WS2 (P63/mmc, at the K point, by angle-resolved photoemission, on a single crystal) | experimental | spin orbit splitting 0.458 eV